The conduction band of Na4SnSe4 lies approximately 2.17 eV above its valence band.

NaCu2O2's band gap is approximately 2.25 eV.